Table 2. Energy gap of some solids
Material	Eg (eV)
Pb₂TiOF(SeO₃)₂Cl	3.34
RbAuCl₄	2.37
FeOCl	1.9
Ce₃Cl(SiS₄)₂	2.77
Bi₂ClIO₂	1.86
RbGeCl₃	3.9
Te₃Cl₂	1.52
HgCl₂	4.4
Cs₄Cd(BiCl₆)₂	3.2
RbPb₂Cl₂Br₃	3.62